For germanium(II) iodide (GeI₂), the bandgap is 2.59 eV. LaAl₂Ge₂ has a bandgap of 0 eV. It is a metal. LiLa₃GeS₇ possesses a bandgap of around 3.02 eV. The bandgap of Ge0.946Sn0.054 is around 0.61 eV. Ge₈Sb₂Te₁₁ is a semiconductor. Its bandgap is around 0.58 eV. The bandgap of Cu0.635Ga0.62Ge0.375S2 is 2.29 eV. Consider Cu0.645Ga0.615Ge0.38S2, which has a bandgap of around 2.28 eV. SrCdGeSe₄'s bandgap is 1.9 eV. It takes about 2.53 eV to lift an electron across the bandgap of Na₄MgGe₂Se₆. What is the bandgap of Pb₂GeS₄? It is about 2.29 eV.